Sr3V2O8 is a wide-gap material with a band gap of 3.75 eV. How wide is the band gap in Lu0.5Pr0.5VO4? It's about 3.21 eV. NaBiMo1.5W0.5O8 exhibits a band gap of about 3.13 eV. The valence and conduction bands of KBa2Ta3O10 are separated by 3.5 eV.